K₂EuGeSe₅ is a semiconductor whose band gap is 1.84 eV.

Cu2.06Zn1.02Ge0.57Si0.41Se4 is characterized by a band gap of 1.54 eV.

The valence and conduction bands of Cu1.93Zn0.98Si1.03Se4 are separated by 2.22 eV.

Another example is Pb0.91Ge0.09Se, with a band gap of 0.28 eV.

Al₂Se₃ is a wide-gap material whose band gap is approximately 3.1 eV.

It takes 0.2 eV to lift an electron across the band gap of PdSe.

PbSe is a narrow-gap material with a band gap of approximately 0.27 eV.

How wide is the band gap in Na₂MnGe₂Se₆? It's 1.93 eV.

Take the band gap of Pb0.97Ge0.03Se to be 0.25 eV.

The band gap of Sm₄Se₃O₄ is 1.9 eV.